Values from experiment

BaClF (P4/nmm) | measured | elastic constant C66 24 GPa
Li2B4O7 (I41cd) | measured | elastic constant C66 47 GPa
GeO2 (P3221) | measured | elastic constant C66 21 GPa
LuNi2B2C (I4/mmm, 77 K) | measured | elastic constant C66 157 GPa